The band gap of holmium monobismuthide is 0 eV, as it is metallic. EuCuBi is a metallic conductor, and has no band gap. With a band gap of 0.08 eV, GdPdBi is a narrow-gap material. How wide is the band gap in Na0.5Bi2.5Nb2O9? It's approximately 3.46 eV.